KThCuS3 has a 2.95 eV band gap. Pb3Th is a metal, with no band gap. ThP is a metallic conductor, and has no band gap. ThAl3 is a metal, with no band gap.